Consider TlGaSe₂, which has a band gap of 1.93 eV. GaSe0.7Te0.3 is a semiconductor with a band gap of 1.79 eV. Bi2Te2.1Se0.9's band gap is about 0.33 eV. SnS1.88Se0.12 has a 2.01 eV band gap. Li₂In₂SiSe₆ is characterized by a band gap of 2.54 eV. Another example is CsCdYSe₃, with a band gap of around 2.54 eV.